Reported measurements

composition & method & value [1e-2 1/GPa] \\
\hline
ZrNCl (R-3m, along c, 295 K): Relative change of the stacking-axis lattice constant with pressure, (1/c)(dc/dP) at zero pressure, of chlorine-deintercalated beta-ZrNCl0.7 at room temperature, from a Murnaghan fit to data up to 5.2 GPa (negative means contraction) & experiment & -3.6 \\